MnGe
Forbidden gap: 0 eV

GeI2
Forbidden gap: 2.59 eV

BaGe2
Forbidden gap: 1.0 eV

Tl2GeS3
Forbidden gap: 2.3 eV

LaPt2Ge2
Forbidden gap: 0 eV

Hg2GeTe4
Forbidden gap: 0.4 eV